Be22Re (Fd-3m, powder) by measurement -> unit cell a = 11.557 Å
EuGd2S4 (I-43d) by measurement -> unit cell a = 8.512 Å
LuB2C (Pbam) by measurement -> unit cell c = 3.589 Å
Li3GaP2 (Cmce) by measurement -> unit cell a = 11.584 Å, b = 11.781 Å, c = 5.813 Å
BaMnF4 (Cmc21) by measurement -> unit cell c = 5.98 Å
MnSb2Te4 (R-3m) by measurement -> unit cell a = 4.245 Å, c = 40.87 Å
H13S2N3O8 (P2/c) by measurement -> unit cell 8.87 Å³ per atom
SrS2 (I4/mcm) by measurement -> unit cell a = 6.095 Å, c = 7.616 Å
K2RbGdV2O8 (P-3m1) by measurement -> unit cell a = 5.971 Å, c = 7.722 Å, 17.03 Å³ per atom
RbFe2Te3 (Cmcm) by measurement -> unit cell a = 10.126 Å, b = 12.486 Å, c = 5.921 Å
CrP3O9 (P21/c) by measurement -> unit cell 14.56 Å³ per atom
SrFBiS2 (P4/nmm, powder, tetragonal LaOBiS2-type, 300 K) by measurement -> unit cell a = 4.079 Å, c = 13.814 Å
H5C5INCl (P-1, 295 K) by measurement -> unit cell 14.42 Å³ per atom
CeVO4 (I41/amd) by measurement -> unit cell a = 7.383 Å, c = 6.485 Å, 14.73 Å³ per atom
VRh (P4/mmm) by measurement -> unit cell a = 2.749 Å, c = 3.595 Å, 13.58 Å³ per atom
BaSnF4 (Fm-3m) by measurement -> unit cell a = 6.208 Å
Ti2.908Al1.044Ni0.048 (P63/mmc) by measurement -> unit cell a = 5.789 Å, c = 4.656 Å
PrNi5 (P6/mmm) by measurement -> unit cell a = 4.957 Å
LaPaO4 (Fm-3m) by measurement -> unit cell a = 5.525 Å
UMoO6 (P21/c) by measurement -> unit cell 16.21 Å³ per atom
C6H5O2S (P-1, 296 K) by measurement -> unit cell 10.84 Å³ per atom
KH8O4F (P21/c) by measurement -> unit cell 10.71 Å³ per atom
BaH2O2 (P21/c, 50 K) by measurement -> unit cell 12.65 Å³ per atom
Li2CN2 (I4/mmm) by measurement -> unit cell a = 3.687 Å, c = 8.668 Å, 11.78 Å³ per atom